C₂₂H₁₄ (P-1) has a 1.78 eV band gap.

AlH₃ is a wide-gap material. Its band gap is 3.72 eV.